What is the forbidden gap of ZrNi2Al? It has none, as it is a metal. How wide is the forbidden gap in Al0.25Ga0.25In0.5P? It's 2.25 eV. For CuAlBr3Cl, E_g = 4.39 eV. CuAl is a metallic conductor, and has no forbidden gap.